The energy gap is 2.0 eV for CuLa3GeSe7, 1.88 eV for Cu2CdGeS3.2Se0.8, 3.29 eV for Na2Ga2GeS6, 2.36 eV for Cu0.65Ga0.615Ge0.375S2, 2.08 eV for Ba3Ge2O4Te3, 1.65 eV for Sr1.31Pb0.69GeSe4, 6.0 eV for Li2GeO3, 0 eV for GeRh, 1.86 eV for Cu1.96Zn0.99Ge0.28Si0.74Se4 and 0.7 eV for GeTe.